The bandgap in Pb₂GeSe₄ amounts to about 1.42 eV. PbVO₃Cl possesses a bandgap of 2.25 eV. Lead monoselenide possesses a bandgap of 0.27 eV. The bandgap is 4.83 eV in RbPb₂Cl₅, against 2.12 eV in PbHg₃Ti₄O₁₂. The bandgap of ZnGa₆Pb₅S₁₅ is approximately 2.32 eV. For lead oxymolybdate (Pb₂MoO₅), the bandgap is about 4.25 eV. Pb0.91Ge0.09Se has a 0.28 eV bandgap. Zn₃Pb₃TeP₂O₁₄ is a wide-gap material with a bandgap of 4.9 eV. Sr1.31Pb0.69GeSe4 has a bandgap of around 1.65 eV.